Values from experiment

Ga2S3 (P61) | lab-measured | melting point 1382 K
MoSi2 (I4/mmm) | lab-measured | melting point 2293 K
ScAu (Pm-3m, polycrystal) | lab-measured | melting point 1953 K
SnF2 (P41212) | lab-measured | melting point 488.1 K
Gd2O3 (Im-3m) | lab-measured | melting point 2683 K
K3TbCl6 (Fm-3m) | lab-measured | melting point 1049 K
InSb (F-43m) | lab-measured | melting point 800 K
CrB (Cmcm) | lab-measured | melting point 2373 K
CrSi2 (P6222, polycrystal) | lab-measured | melting point 1701 K
NdGaO3 (Pnma) | lab-measured | melting point 1873 K
Co3(PO4)2 (P21/c) | lab-measured | melting point 1433 K
AsI3 (P3212) | lab-measured | melting point 414 K
C10H22 (P-1) | lab-measured | melting point 242.9 K
C6H8O4 (P-1) | lab-measured | melting point 374.7 K
As2Se3 (P21/c) | lab-measured | melting point 650 K
Zn(ReO4)2 (P-3) | lab-measured | melting point 974 K
CrSi2 (P6222) | lab-measured | melting point 1763 K
ZnSiAs2 (I-42d) | lab-measured | melting point 1369 K
C14H14N2O2 (Pna21, powder) | lab-measured | melting point 378 K
NO2 (Im-3) | lab-measured | melting point 262 K
RbI (Fm-3m) | lab-measured | melting point 920 K
LiGaCl4 (P21/c, powder) | lab-measured | melting point 435 K
C5H12O4 (Fm-3m) | lab-measured | melting point 538.7 K
ScRu (Pm-3m) | lab-measured | melting point 2033 K